Measured properties

composition, source, value [kJ/m3]
"MnGaCo2 (Fm-3m, film, 20 nm, 300 K): Strain-induced uniaxial magnetic anisotropy constant along the film normal [001] under biaxial (not uniaxial) tensile strain in the (001) plane, with a = 5.804 A and c = 5.740 A (unstrained 5.77 A), shape anisotropy excluded; negative favours in-plane magnetisation. 20 nm film at 300 K", experimental, -67